Measured properties

| compound | value [mol% Sc2O3], measured |
|---|---|
| ZrO2 (P42/nmc, nanostructure): Sc2O3 content (±1 mol%) at which the pseudo-fluorite axial ratio c/a of tetragonal ZrO2, which falls steadily as Sc replaces Zr, reaches 1 at room temperature (t' to t'' boundary) | 9 |